The band gap of ytterbium manganite (1.35 eV) is narrower than that of neodymium chromite (3.1 eV).

Ca2Os2O7 is a narrow-gap material. Its band gap is 0.24 eV.

What is the band gap of Sr2Sb2S3O2? It is around 2.44 eV.